Band gap
- Cs6Sn2Se4(PSe5)2: 2.09 eV
- Pa: 0 eV
- Pb3Y: 0 eV
- PbSe: 0.27 eV
- Pb0.94Sn0.06Se0.94Te0.06: 0.16 eV
- Tl4PbI6: 2.35 eV